As measured, Cu2MnHf3S8 (Fd-3m, ceramic, 95% dense, thiospinel, 298 K) is found to have a longitudinal speed of sound of 4.1 km/s.
As measured, LuPO4 (I41/amd) is found to have a longitudinal speed of sound of 6.4 km/s.
Ti2AlC (P63/mmc, polycrystal) was studied experimentally, and its longitudinal speed of sound equals 8.6 km/s.
As measured, Zn (P63/mmc, polycrystal, 295 K) is found to have a longitudinal speed of sound of 4.2 km/s.
As measured, Ag (Fm-3m, polycrystal) is found to have a longitudinal speed of sound of 3.7 km/s.